Yttrium(III) phosphate (YPO₄) is an insulator with a band gap of around 8.1 eV.

Pb₃Y is metallic, so its band gap is 0 eV.

With a band gap of about 1.28 eV, yttrium manganite is a semiconductor.

For AgYSiS₄, $E_g$ = 3.18 eV.

YTiO₃ is known to have a band gap of around 1.0 eV.

The band gap of YB₂Ru₃ is 0 eV, as it is metallic.

The band gap of Y₂FeC₄ is 0 eV, as it is metallic.

Consider CsHgYSe₃, which has a band gap of approximately 2.54 eV.

For yttrium, the band gap is zero.

Yttrium monosilicide has no band gap: it is a metal.